CeRuPO (P4/nmm): Neel temperature (pressure-induced antiferromagnetic order) under 1.77 GPa of hydrostatic pressure; at ambient pressure the crystal is ferromagnetic below 14 K by measurement -> value 7.58 K
Co3(SnS)2 (R-3m): Ferromagnetic Curie temperature (moments along c) with 13% of the S replaced by Se (Co3Sn2S1.74Se0.26), down from 181.6 K without Se by measurement -> value 172.7 K
Y2Mn2O7 (Fd-3m, powder): Curie temperature of Y2Mn2O7 (uncertainty 1 K), below which the Mn spins align mainly ferromagnetically, with spin-glass features in low fields by measurement -> value 18 K
Mn5Si3 (P63/mcm, polycrystal): Néel temperature (paramagnetic to antiferromagnetic) of Mn4FeSi3, with 20% of Mn replaced by Fe (100 K without Fe) by measurement -> value 89 K
CsCoCl3 (P63/mmc): Lower magnetic transition temperature (to complete three-dimensional order of the antiferromagnetic Ising chains) with which the Mossbauer spectra of CsCoCl3 with 1% of the Co replaced by 57Fe are consistent; it is the accepted value for undoped CsCoCl3, so no shift by Fe is reported by measurement -> value 8.5 K
Zn(CrS2)2 (Fd-3m, powder): Temperature of the second, first-order magnetic transition of ZnCr2S4, below which commensurate collinear antiferromagnetic order coexists with the helical order by measurement -> value 8 K
CrSiTe3 (R-3): Ferromagnetic Curie temperature of CrSiTe3 with 86% of the Si replaced by Ge, from magnetisation in 0.1 T along c; up from 33 K undoped by measurement -> value 58 K
Cr3Se4 (C2/m): Paramagnetic Curie-Weiss temperature of antiferromagnetic Cr3Se4, a measure of the summed exchange between Cr spins (negative means net antiferromagnetic coupling) by measurement -> value -6 K
Mn(BiTe2)2 (R-3m, film, 5 layers): Néel temperature of a five-septuple-layer MnBi2Te4 flake, uncompensated A-type antiferromagnetic order (24.5 K for a 25-layer flake) by measurement -> value 23.4 K
Ca3(CoO3)2 (R-3c, polycrystal): Spin-glass-like freezing temperature of Ca3CoIrO6, with half of the Co replaced by Ir (undoped Ca3Co2O6 orders magnetically at 24 K in the same work) by measurement -> value 31 K
Ir (Fm-3m, polycrystal): Melting temperature of fcc iridium under a pressure of 40 GPa (the temperature itself, not a shift; uncertainty 200 K) by measurement -> value 4260 K
Mn(AsO3)2 (P-31m): Néel temperature of MnAs2O6, below which the Mn moments order antiferromagnetically by measurement -> value 13 K
Mn3Ge (I4/mmm): Temperature near which tetragonal D022 Mn3Ge transforms to hexagonal D019 on heating, with 0.09 excess Mn per formula unit in place of Ge (Mn3.09Ge0.91), up from 858 K with 0.03 excess Mn by measurement -> value 928 K
Ta3Sn (Pm-3n, powder): Superconducting transition temperature of A15 Ta2VSn (V replacing one third of the Ta in Ta3Sn), lowered from 6.4 K in Ta3Sn made the same way by measurement -> value 3.7 K
Fe3Si (Fm-3m, polycrystal): Ferromagnetic Curie temperature of Fe1.8Co1.2Si (40% of the Fe in Fe3Si replaced by Co) by measurement -> value 1052 K
Cr2CuSe4 (Fd-3m, powder): Ferromagnetic Curie temperature of CuCr1.3Ti0.7Se4 (35% of Cr replaced by Ti), lowered from the roughly 430 K quoted for undoped CuCr2Se4 by measurement -> value 165 K
Al(FeB)2 (Cmmm, polycrystal): Curie temperature of AlFe2B2 made with 11B: ferromagnetic order (Fe moments parallel along a) sets in below it, by a second-order transition from the paramagnet by measurement -> value 285 K
NaNbO3 (R3c, powder): Approximate temperature at which the polar rhombohedral R3c phase (antiphase octahedral tilts) turns into the monoclinic Pm phase on heating, in NaNbO3 with 30% of the Na replaced by K by measurement -> value 180 K
TiAu (Pmma, polycrystal): Antiferromagnetic Néel temperature under 1.25 GPa of nearly hydrostatic pressure (32.7 K at ambient pressure) by measurement -> value 34.2 K
CeIn5Rh (P4/mmm): Néel temperature of the commensurate (1/2, 1/2, 1/2) antiferromagnetic order with 60% of Rh replaced by Co (3.8 K, incommensurate, undoped) by measurement -> value 2.8 K
Cr2F5 (C2/c): Ferrimagnetic ordering temperature of CrVF5, which is Cr2F5 with half of the Cr (the trivalent site) replaced by V in the same C2/c structure type. Unsubstituted Cr2F5 is tabulated as antiferromagnetic below 40 K, so the order turns ferrimagnetic with no shift in temperature by measurement -> value 40 K
Co3(SnS)2 (R-3m): Ferromagnetic Curie temperature (moments along c) with 43% of the S replaced by Se (Co3Sn2S1.14Se0.86), down from 181.6 K without Se by measurement -> value 150 K
GdMnSi (P4/nmm, polycrystal): Curie temperature of ferrimagnetic order (Gd and Mn sublattices antiparallel) in unsubstituted GdMnSi, the x = 0 point of the series GdMn1-xFexSi by measurement -> value 316 K
Ti (P63/mmc): Temperature at which hcp (alpha) Ti transforms to bcc (beta) Ti on rapid heating (about 2600 K/s) at ambient pressure, uncertainty 7 K by measurement -> value 1166 K